Sr2ZnGe2O7 is a wide-gap material whose band gap is 4.31 eV.

CsSn0.66Ge0.34Br3 ($E_g$ = 1.9 eV) is a semiconductor.

GeS0.79Se0.21 and Ag2GeO3 have band gaps of 1.49 and 1.8 eV, respectively.